The band gap is 0.87 eV for Ca3SiO, 4.0 eV for SrSn0.8Al0.2O3, 1.07 eV for LaOMnAs, 1.32 eV for Dy4O4Se3, 4.0 eV for BaO and 3.4 eV for PbHfO3.